Table 5. Band gap of some solids
Material	Eg (eV)
Na₂ZnGe₂S₆	3.25
Pb0.8Sn0.2S	1.22
Cr₂S₃	0.9
Li₄SnS₄	3.54
SrLaCuS₃	1.86
CsGaSnS₄	3.02